What is the band gap of BaSi2O2N2? It is approximately 6.6 eV.

C14H14N2O2 is a semiconductor. Its band gap is around 2.5 eV.

VN has no band gap: it is a metal.

Zn0.76Ga0.24N0.24O0.76 is characterized by a band gap of around 2.83 eV.